| Compound | Energy gap (eV) |
|---|---|
| Ti2In5 | 0 |
| InCuSeS | 1.2 |
| yttrium indate | 3.8 |
| CsInSn2Se6 | 1.78 |
| Sr2TaInO6 | 3.84 |
| In0.821Ga0.179As | 0.54 |
| La2Ni2In | 0 |
| thallium indium disulfide | 2.2 |
| Ga0.8In1.2Se3 | 2.19 |
| Ba4In8Sb16 | 0.1 |